| Crystal | Eg (eV) |
|---|---|
| Sr2Ni0.4Zn0.6TeO6 | 3.86 |
| Cu2ZnGeSe4 | 1.63 |